According to lab measurements, EuPd2Si2 (I4/mmm, tetragonal ThCr2Si2-type, 300 K) has a highest zone-centre phonon of 339 cm⁻¹.

According to lab measurements, InP (F-43m, zincblende, 4.2 K) has a highest zone-centre phonon of 308.2 cm⁻¹.

In the laboratory, WP2 (C2/m) shows a highest zone-centre phonon of 508 cm⁻¹.

In the laboratory, GaV4S8 (R3m, 10 K) shows a highest zone-centre phonon of 456 cm⁻¹.